| Material | $E_g$ (eV) |
|---|---|
| Na₂ZnGe₂Se₆ | 2.36 |
| YZn | 0 |
| ZnS | 3.67 |
| Sr₂ZnTeO₆ | 4.14 |